It takes about 3.18 eV to lift an electron across the energy gap of LaBS₃.

Tantalum trisulphide (TaS₃) is known to have an energy gap of 0.14 eV.

Bismuth trisulfide (Bi₂S₃) has a 1.3 eV energy gap.

KSb₅S₈ has an energy gap of around 1.82 eV.